Bandgap
- SnS0.4Se1.6: 1.41 eV
- TlSbP2S6: 2.34 eV
- RuS1.95: 1.36 eV
- La5Cu6.33O4S7: 2.0 eV
- bismuth disulfide: 1.1 eV
- Ag0.5In0.5ZnS2: 1.95 eV